Laboratory data

formula	unit cell (lab-measured)
NaBeAs (P63/mmc)	a = 3.82 Å, c = 8.948 Å, 18.85 Å³ per atom
ReH16C6N4Cl6O4 (P-1, 100 K)	11.73 Å³ per atom
EuAg (Pnma)	a = 8.037 Å, b = 4.764 Å, c = 6.258 Å, 29.95 Å³ per atom
ErZrSb (I4/mmm, powder)	a = 4.204 Å
CaGe0.25Si0.75O3 (P-1)	c = 7.97 Å
Na2Ni2TeO6 (P63/mcm, powder, hexagonal honeycomb layered oxide)	a = 5.205 Å, c = 11.15 Å
USi2Rh2 (I4/mmm)	a = 3.994 Å, c = 9.993 Å, 15.94 Å³ per atom
KPH3O4F (P21/c, 150 K)	11.34 Å³ per atom